ZnGeP2 (I-42d): Approximate peak wavelength, at low temperature, of the longer-wavelength of two sub-gap optical absorption bands that involve the singly ionised Zn vacancy in ZnGeP2, strongest for light polarised along c (an optical transition, not a thermal level) | experimental | value 2.2 micrometre